SbSn
Band gap: 0 eV

CsSn0.28Ge0.72Br3
Band gap: 2.3 eV

EuCu2SnSe4
Band gap: 1.55 eV

Ag2BaSnSe4
Band gap: 1.42 eV